The bandgap in Ba2CdTeO6 amounts to around 3.3 eV. It takes 2.3 eV to lift an electron across the bandgap of PbCrO4. RbH3(SeO3)2 is characterized by a bandgap of approximately 4.84 eV. AgNbO3 possesses a bandgap of 2.8 eV.